{"formula": "MgO (Fm-3m, powder, 295 K): Pd-Mg second-shell distance around Pd (as Pd4+) dissolved on Mg sites inside MgO grains, 0.2 wt% Pd from a tetraammine salt heated in air at 1073 K; the host's Mg-Mg distance is 3.01 Å", "source": "experimental", "value [Å]": 2.98}
{"formula": "MgO (Fm-3m, powder): Pd-O nearest-neighbour distance (±0.03 Å, coordination number 5.3) around isolated Pd cations in subsurface Mg sites of MgO, 0.095 wt% Pd, calcined in air at 700 °C", "source": "experimental", "value [Å]": 2.04}